Experimental results

- Zn2SnO4 (Fd-3m, ceramic, inverse spinel, 300 K): highest zone-centre phonon (lab-measured) 667 cm⁻¹
- Cd2Os2O7 (Fd-3m, roughly, at 15 K, by Raman scattering, on a single crystal): highest zone-centre phonon (lab-measured) 774 cm⁻¹
- CuWO4 (P-1): highest zone-centre phonon (lab-measured) 905.9 cm⁻¹
- LiAlH4 (P21/c, powder, alpha, monoclinic, 300 K): highest zone-centre phonon (lab-measured) 1829 cm⁻¹
- Sr2Cu(ClO)2 (I4/mmm): highest zone-centre phonon (lab-measured) 512 cm⁻¹
- CsAuSe3 (C2/c, powder): highest zone-centre phonon (lab-measured) 243 cm⁻¹
- C4H9NO3 (P212121, 295 K): highest zone-centre phonon (lab-measured) 3180 cm⁻¹
- Cs2LiInCl6 (R-3m, powder): highest zone-centre phonon (lab-measured) 321 cm⁻¹
- Zn(SbO2)2 (P42/mbc): highest zone-centre phonon (lab-measured) 676 cm⁻¹
- K1.996Na0.004O2 (Cmce): highest zone-centre phonon (lab-measured) 761.5 cm⁻¹
- NaCl (Fm-3m, film): highest zone-centre phonon (lab-measured) 164 cm⁻¹
- Na5Tm(WO4)4 (I41/a, powder): highest zone-centre phonon (lab-measured) 935 cm⁻¹
- CrFeAs (P-62m, 295 K): highest zone-centre phonon (lab-measured) 318 cm⁻¹
- Li2B4O7 (I41cd): highest zone-centre phonon (lab-measured) 1428 cm⁻¹
- CaBPO5 (P3121, powder): highest zone-centre phonon (lab-measured) 1230 cm⁻¹
- FeMoO4 (C2/m, nanostructure): highest zone-centre phonon (lab-measured) 926 cm⁻¹
- Pb0.8Sn0.2Se (Fm-3m, 300 K): highest zone-centre phonon (lab-measured) 49 cm⁻¹
- PBr5 (Pbcm): highest zone-centre phonon (lab-measured) 474 cm⁻¹
- Cs2AgBiBr6 (Fm-3m): highest zone-centre phonon (lab-measured) 177.3 cm⁻¹
- Sr2VO4 (I4/mmm, polycrystal, 280 K): highest zone-centre phonon (lab-measured) 605 cm⁻¹
- CeB6 (Pm-3m, 300 K): highest zone-centre phonon (lab-measured) 1271 cm⁻¹
- VCrO4 (Cmcm, powder): highest zone-centre phonon (lab-measured) 930 cm⁻¹
- GaSe (P-6m2, hexagonal layered, epsilon or beta polytype): highest zone-centre phonon (lab-measured) 308.5 cm⁻¹
- CoO (Fm-3m, rocksalt, paramagnetic, 295 K): highest zone-centre phonon (lab-measured) 335.7 cm⁻¹